Experimental results

formula	value (experimental) [meV]
BaSi2 (Pnma, film): Acceptor level of Ag in Ag-doped (p-type) BaSi2, as a positive energy above the valence-band top, from the temperature dependence of the hole concentration (Ag amount and lattice site not stated)	126
C (P63/mmc, film, 5 layers, 30 K): Fermi level minus Dirac-point energy in graphene whose top layer has 0.27 at.% N, about 90% of it substitutional; positive means electron doping, and the undoped sample gives 0 (a band shift, not a gap: no gap opening was seen)	240
GaP (F-43m): Ionization energy of the sulfur donor in GaP: depth of its ground state below the conduction band minimum (±1 meV), dilute doping	105
CdTe (F-43m, film): Ionisation energy of the shallow effective-mass indium donor in CdTe (depth of its level below the conduction band minimum), at dilute doping of up to 1e18 In per cm3	14